{"formula": "Ca5P8 (C2/m)", "source": "lab-measured", "unit cell": "c = 7.484 Å"}
{"formula": "Ca3H2Pb (Cmcm, 296 K)", "source": "lab-measured", "unit cell": "a = 8.937 Å, b = 11.47 Å, c = 5.255 Å, 22.45 Å³ per atom"}
{"formula": "CuH8C6O8 (P21/c, 296 K)", "source": "lab-measured", "unit cell": "9.39 Å³ per atom"}
{"formula": "H9C3NCl (P21/c, 295 K)", "source": "lab-measured", "unit cell": "9.11 Å³ per atom"}